Ti₅Ge₃ has no bandgap: it is a metal. With a bandgap of 1.36 eV, iron thiogermanate (Fe₂GeS₄) is a semiconductor. LaRhGe₃ has no bandgap: it is a metal. It takes about 2.32 eV to lift an electron across the bandgap of Ag₂CdGeS₄.